With a band gap of 0.88 eV, Li3CuO3 is a semiconductor. DyMn2O5 is a semiconductor whose band gap is 1.78 eV. The accepted value for the band gap of BiZn2VO6 is approximately 2.4 eV. The band gap in K4Nb6O17 amounts to 3.3 eV. Ti0.95Zr0.05O2's band gap is around 2.81 eV. It takes around 6.39 eV to lift an electron across the band gap of KZn2BO3Cl2.